Cs₂Tl₂Cl₆ is characterized by a bandgap of 2.5 eV. Cesium sodium indium chloride is a wide-gap material whose bandgap is 4.9 eV. La₃WO₆Cl₃'s bandgap is about 3.84 eV. Potassium tetrachloropalladate is characterized by a bandgap of 1.83 eV. The bandgap in tin dichloride (SnCl₂) amounts to 3.9 eV. CsSnBrCl₂ is a semiconductor with a bandgap of 2.42 eV.